HfNi₂Sn
Bandgap: 0 eV

Sn₃Se₅S
Bandgap: 1.41 eV

LuPd₂Sn
Bandgap: 0 eV

K₂Sn₂S₅
Bandgap: 2.36 eV

SnBi₂S₄
Bandgap: 0.54 eV

K₂Sn₂S₈
Bandgap: 2.16 eV

CNTSe
Bandgap: 1.1 eV

Ba₂SnS₃F₂
Bandgap: 3.21 eV

Ce₂Sn₅
Bandgap: 0 eV

SrSn₄
Bandgap: 0 eV